How wide is the bandgap in EuCdGeSe₄? It's around 2.25 eV.

The bandgap of LuMo₆Se₈ is 0 eV, as it is metallic.

KGaGeSe₄ is a semiconductor with a bandgap of 2.32 eV.

The accepted value for the bandgap of Cd₃Se₃O₁₀ is 4.39 eV.

The bandgap in TlInSe₂ amounts to 1.21 eV.

It takes 1.93 eV to lift an electron across the bandgap of Na₂MnGe₂Se₆.